Task: give the experimental result for Y4MnGa6Ge6 (Im-3m, 100 K).
Answer: unit cell a = 8.548 Å, 18.37 Å³ per atom

Q: What unit cell has been measured for Sm2Fe15Si2 (R-3m)?
A: a = 8.52 Å, c = 12.428 Å.

Task: give the experimental result for RbPS3 (Immm, 223 K).
Answer: unit cell c = 9.259 Å

Task: give the experimental result for H2C2O (P21, 118 K).
Answer: unit cell 10.37 Å³ per atom

Q: What unit cell has been measured for H8C5N2O (P21/c, 298 K)?
A: 9.71 Å³ per atom.

Q: What unit cell has been measured for PrCoC2 (Cc)?
A: c = 7.401 Å.

Task: give the experimental result for GaN (F-43m, film).
Answer: unit cell a = 4.5 Å

Q: What unit cell has been measured for Ca1.11Mn0.89C2O6 (R-3)?
A: a = 4.864 Å, c = 16.294 Å.

Task: give the experimental result for Na2Al2Si3H4O12 (Fdd2, 293 K).
Answer: unit cell a = 18.287 Å, b = 18.666 Å, c = 6.622 Å, 12.29 Å³ per atom

Q: What unit cell has been measured for TaSe2 (P63mc)?
A: a = 3.436 Å, c = 25.532 Å, 21.75 Å³ per atom.

Task: give the experimental result for NdB4 (P4/mbm).
Answer: unit cell a = 7.178 Å, c = 4.1 Å, 10.56 Å³ per atom

Task: give the experimental result for GeO2 (P42/mnm, powder).
Answer: unit cell a = 4.407 Å, c = 2.862 Å

Task: give the experimental result for Ca2MgP2H4O10 (P-1).
Answer: unit cell 9.77 Å³ per atom

Q: What unit cell has been measured for GaH5C6N2Cl2 (P21/c, 143 K)?
A: 14.51 Å³ per atom.

Task: give the experimental result for CeCu2.2Ge2 (I4/mmm).
Answer: unit cell a = 4.17 Å, c = 10.2 Å

Task: give the experimental result for Na0.99Fe0.5Ni0.5O2 (R-3m, O3-type layered, hexagonal setting, 300 K).
Answer: unit cell a = 2.985 Å, c = 15.945 Å